| Compound | Bandgap (eV) |
|---|---|
| Cs3AuP2Se8 | 2.24 |
| Cs2AgTlBr6 | 0.95 |
| CsInSn2S6 | 2.47 |
| CsPbCO3F | 4.15 |
| C8Cs | 0 |
| CsSbS6 | 2.25 |